Reported measurements

Ga2O3 (R-3c, film): Approximate largest fraction x of Ga replaced by In in phase-pure corundum (InxGa1-x)2O3 grown by molecular beam epitaxy at 775 °C; supplying more In did not raise it. This is a solubility limit under these growth conditions, not an equilibrium one | measured | value 0.08 In fraction x of cation sites